Ba2CoWO6's energy gap is about 2.46 eV. For CoTa3S6, the energy gap is zero. The energy gap of CoLu3 is 0 eV, as it is metallic. CoSn3 is metallic, so its energy gap is 0 eV. How wide is the energy gap in CoPS? It's about 0.4 eV. CoSbS (Eg = 0.69 eV) is a semiconductor.